{"formula": "CrSBr (Pmmn, powder, orthorhombic FeOCl-type, Pmnm setting, 160 K)", "source": "lab-measured", "unit cell": "a = 3.507 Å, b = 4.748 Å, c = 7.934 Å"}
{"formula": "CdSiAs2 (I-42d)", "source": "lab-measured", "unit cell": "a = 5.88 Å, c = 10.88 Å"}
{"formula": "CoC8O2N4H6 (I-42d, 293 K)", "source": "lab-measured", "unit cell": "a = 7.41 Å, c = 17.084 Å, 11.17 Å³ per atom"}
{"formula": "Hg3SO6 (P3121)", "source": "lab-measured", "unit cell": "a = 7.05 Å, c = 10.02 Å"}
{"formula": "CsSO2F (Pnma, powder)", "source": "lab-measured", "unit cell": "a = 7.91 Å, b = 6.661 Å, c = 7.989 Å"}
{"formula": "C3H5ON (P21/c)", "source": "lab-measured", "unit cell": "9.04 Å³ per atom"}
{"formula": "Sr2Sc2B4O11 (P-1)", "source": "lab-measured", "unit cell": "11.60 Å³ per atom"}
{"formula": "Cr2F5 (C2/c, 295 K)", "source": "lab-measured", "unit cell": "a = 7.773 Å, b = 7.54 Å, c = 7.44 Å"}
{"formula": "ErTiGe (P4/nmm, powder)", "source": "lab-measured", "unit cell": "a = 3.997 Å, c = 7.521 Å"}
{"formula": "TbNi2Si2 (I4/mmm, polycrystal)", "source": "lab-measured", "unit cell": "a = 3.952 Å, c = 9.542 Å"}
{"formula": "C22H15Cl2O6P (P1, 293 K)", "source": "lab-measured", "unit cell": "a = 7.971 Å, b = 8.391 Å, c = 9.517 Å"}
{"formula": "AlCo (Pm-3m)", "source": "lab-measured", "unit cell": "a = 2.86 Å"}
{"formula": "CsBeAsO4 (Pna21, 293 K)", "source": "lab-measured", "unit cell": "a = 9.342 Å, b = 8.821 Å, c = 5.166 Å, 15.20 Å³ per atom"}
{"formula": "K2BiAu (Cmcm)", "source": "lab-measured", "unit cell": "b = 7.918 Å"}
{"formula": "YMnO3 (P63cm, hexagonal ferroelectric, 300 K)", "source": "lab-measured", "unit cell": "a = 6.147 Å, c = 11.437 Å"}
{"formula": "TiO (C2/m)", "source": "lab-measured", "unit cell": "a = 9.34 Å"}